Experiments find that FeSb2 (Pnnm, ceramic, electrical resistivity) has a band gap of 0.02 eV.
Experiment gives HgGa2Se4 (I-4, a direct gap, at an unstated temperature) a band gap of 1.93 eV.